The energy gap is 1.07 eV for SrFBiS2 and 1.26 eV for KBi3S5.